Palladium monosilicide (PdSi) has a bandgap of 0 eV. It is a metal. Cesium hexabromopalladate is known to have a bandgap of around 1.6 eV. E_g(TmSbPd) = 0.09 eV. K2PdC2 has a bandgap of 2.55 eV. The bandgap of SrPdGe3 is 0 eV, as it is metallic. UPd2Al3 is metallic, so its bandgap is 0 eV.